[experimental] NbP0.95 (I41md, 295 K): unit cell = a = 3.334 Å, c = 11.373 Å